Table 8. Band gap of some solids
Material	Eg (eV)
TaN	0
MnAs3H4S6N	2.08
CuN3	4.17
GaN	3.4
Si4Al2O2N6	6.2
SrMg3SiN4	3.9